Cu3YS3
Band gap: 1.78 eV

Cu1.95Zn1.00Ge0.37Si0.64Se4
Band gap: 1.78 eV

Cu2EuGeSe4
Band gap: 1.74 eV

copper antimony disulfide (CuSbS2)
Band gap: 1.5 eV